The band gap of SnWO₄ (α) (1.7 eV) is narrower than that of KSnAsS₅ (2.11 eV).

FeSn has a band gap of 0 eV. It is a metal.

Na₂ZnSn₂S₆'s band gap is around 2.71 eV.